Measured properties

composition & method & heat capacity [J/(mol K)] \\
\hline
Ca5(PO4)3F (P63/m, 298.15 K) & experiment & 376 \\
UH4O5 (Pbcn, powder, orthorhombic schoepite, 298 K) & experiment & 172.1 \\
CdTe (F-43m, 298 K) & experiment & 50.2 \\
EuCl2 (Pnma, 298 K) & experiment & 75.21 \\